Rb₂Au₂I₆'s forbidden gap is 1.11 eV.

Au is metallic, so its forbidden gap is 0 eV.

Consider Cs₂Au₂I₆, which has a forbidden gap of approximately 1.31 eV.

In0.7Ga0.3As has a 0.58 eV forbidden gap.